[experimental] YRh3B (Pm-3m, polycrystal, load 2.94 N): Vickers hardness = 7.7 GPa
[experimental] Mo3Si (Pm-3n, polycrystal, load 4.9 N): Vickers hardness = 13 GPa